KP(HO2)2 (I-42d, powder) by measurement -> unit cell a = 7.454 Å, c = 6.975 Å
RuCl2O (Immm) by measurement -> unit cell a = 3.52 Å
Sr2CrTaO6 (I4/m, powder, 295 K) by measurement -> unit cell a = 5.575 Å, c = 7.881 Å
PbSe2O5 (P21/c, 295 K) by measurement -> unit cell 15.58 Å³ per atom
H20C14SO2 (P1, 296 K) by measurement -> unit cell 9.97 Å³ per atom
SrGe (Cmcm) by measurement -> unit cell a = 4.808 Å, b = 11.36 Å, c = 4.169 Å, 28.46 Å³ per atom
LiCaBi (Pnma) by measurement -> unit cell a = 7.729 Å, b = 4.713 Å, c = 8.422 Å
Ni3Sn4 (C2/m) by measurement -> unit cell 17.86 Å³ per atom
Co2MoB4 (Immm, 293 K) by measurement -> unit cell a = 3.013 Å, b = 3.072 Å, c = 12.524 Å
TiFe0.98Al0.02 (Pm-3m) by measurement -> unit cell a = 2.977 Å
ZnSiH24C6N6F6 (P6322, 93 K) by measurement -> unit cell a = 9.192 Å, c = 9.755 Å, 8.11 Å³ per atom
Nb2SC (P63/mmc, powder, 293 K) by measurement -> unit cell c = 11.569 Å
MnH8C2N4Cl2O2 (Iba2, 295 K) by measurement -> unit cell a = 9.163 Å, b = 12.577 Å, c = 7.34 Å, 11.13 Å³ per atom
K2Si6GeO15 (Cc) by measurement -> unit cell 13.29 Å³ per atom
Na3VS4 (P-421c, 293 K) by measurement -> unit cell a = 13.502 Å, c = 7.95 Å, 22.65 Å³ per atom
UGaNi (P-62m) by measurement -> unit cell a = 6.701 Å, c = 4.009 Å, 17.32 Å³ per atom